Band gap
- HfSiS: 0 eV
- BaZnSnS₄: 3.25 eV